Reported measurements

LiY0.99Ho0.01F4 (I41/a, doped, scheelite): splitting of 5I8 doublet Gamma34 at 72 cm-1 per uniaxial stress in (001) plane, 30.7 deg from a axis by measurement -> value 1.5 cm-1/100MPa
LiY0.99Ho0.01F4 (I41/a, doped, scheelite): splitting of 5I8 ground doublet Gamma34 (0 cm-1) per uniaxial stress in (001) plane, 30.7 deg from a axis by measurement -> value 0.67 cm-1/100MPa